GdBrH₂ is known to have a band gap of 2.66 eV. The band gap in NaH₄C₃N₃O₄ amounts to approximately 5.06 eV. NH₄Zn₂BO₃Cl₂ (Eg = 6.53 eV) is an insulator. With a band gap of around 2.6 eV, Si₆O₃H₆ is a semiconductor. The valence and conduction bands of C₁₈H₁₄N₂O₂S₂ are separated by 2.46 eV. C₆H₆ is an insulator whose band gap is about 8.0 eV.